Hg₄BiS₂Cl₅ exhibits a bandgap of approximately 2.52 eV.

For EuCu₂SiS₄, the bandgap is about 2.36 eV.

Consider InTlSnS₄, which has a bandgap of about 1.8 eV.

Consider CsGaSnS₄, which has a bandgap of 3.02 eV.